The band gap is 2.83 eV for SrZnSnS4, 1.35 eV for ZnGa2Te4, 0.92 eV for ZnAs2, 2.3 eV for Cu2Ga2.4ZnS5.6, 0 eV for MgZn5 and 3.67 eV for ZnS.